Values from experiment

composition & method & ordered moment [μB] \\
\hline
TbNiGe2 (Cmcm, powder, for Tb, 4.2 K) & experiment & 8.8 \\